The band gap in Sr2V2Se3O13 amounts to around 2.96 eV. Another example is Ba2As1.25Bi0.75Se5, with a band gap of approximately 1.37 eV. Another example is SnSe0.9Te0.1, with a band gap of 0.76 eV. The band gap in chromium antimony triselenide amounts to about 0.7 eV.